It takes 8.1 eV to lift an electron across the band gap of YPO4. Ag2SO4 is a wide-gap material whose band gap is 3.86 eV. How wide is the band gap in SnO? It's 0.7 eV. CdTeO3 has a band gap of about 3.9 eV. Another example is TaON (P21/c), with a band gap of about 2.4 eV. It takes approximately 4.82 eV to lift an electron across the band gap of LaOI. LiNiO2 is a narrow-gap material with a band gap of approximately 0.4 eV. LaSbSe2O is known to have a band gap of 1.0 eV. It takes 3.21 eV to lift an electron across the band gap of LaCrO3. V6O13 is known to have a band gap of 0.12 eV.